## ZnTe (F-43m): Zn fraction x of Hg1-xZnxTe (Hg replacing 0.608 of the Zn in ZnTe) at which the band gap's temperature coefficient dEg/dT passes through zero, being negative in Zn-richer and positive in Hg-richer crystals; at this composition it is zero only at higher temperatures and slightly positive below 60 K
Lab-measured results
value: 0.392 Zn mole fraction x in Hg1-xZnxTe